| Material | Eg (eV) |
|---|---|
| Ba2MgMoO6 | 2.7 |
| Ba0.928Ca0.072Si2 | 1.17 |